| Crystal | $E_g$ (eV) |
|---|---|
| GdFe2BiO6 | 1.8 |
| Al8Fe4Np | 0 |